Values from experiment

| compound | Young's modulus [GPa], lab-measured |
|---|---|
| CoCu2SnS2Se2 (I-42m, 97% dense, 295 K) | 66.9 |
| Ta0.92V0.08C (Fm-3m) | 527 |